Ytterbium orthoniobate is a wide-gap material with a band gap of about 4.9 eV. LiBi4Nb3O14 is a semiconductor whose band gap is 3.0 eV.